The band gap of NpPt3 is 0 eV, as it is metallic. For NbPtGe, the band gap is zero. PtZr has no band gap: it is a metal. InPt3 is metallic, so its band gap is 0 eV. The band gap of CePt2Si2 is 0 eV, as it is metallic. Li2PtO3's band gap is around 2.3 eV. LaPt4Ge12 is metallic, so its band gap is 0 eV. Consider Cs2PtI6, which has a band gap of approximately 1.3 eV. PtSbS has a band gap of 0 eV. It is a metal. What is the band gap of BiPt? It has none, as it is a metal.